- ErH2 (Fm-3m, film): Young's modulus (experimental) 155 GPa
- MoSi2 (I4/mmm, tetragonal): Young's modulus (experimental) 414 GPa
- TiZrCN (Fm-3m): Young's modulus (experimental) 430 GPa
- SiC (F-43m, film): Young's modulus (experimental) 457 GPa
- Ta0.68V0.32C (Fm-3m): Young's modulus (experimental) 509 GPa
- Na3AlF6 (P21/c, polycrystal, 99.5% dense): Young's modulus (experimental) 68 GPa
- Ce0.9Nd0.1O1.95 (Fm-3m, doped, cubic fluorite): Young's modulus (experimental) 219 GPa
- Zn (P63/mmc): Young's modulus (experimental) 99 GPa
- LiMn2O4 (Fd-3m): Young's modulus (experimental) 95.73 GPa
- YTaO4 (P2/c, film): Young's modulus (experimental) 182 GPa
- Ti0.927Ag0.073 (P63/mmc): Young's modulus (experimental) 129.6 GPa
- Ti0.17Ta0.79V0.04C (Fm-3m): Young's modulus (experimental) 555 GPa
- Ti0.862Al0.102V0.036 (P63/mmc, hcp alpha-prime martensite): Young's modulus (experimental) 114.5 GPa
- GaP (P63mc, nanostructure, along c): Young's modulus (experimental) 157 GPa
- Mg1.97Li0.03Si0.3Sn0.7 (Fm-3m, doped, cubic antifluorite): Young's modulus (experimental) 84 GPa
- Na (Im-3m, polycrystal, 295 K): Young's modulus (experimental) 3.9 GPa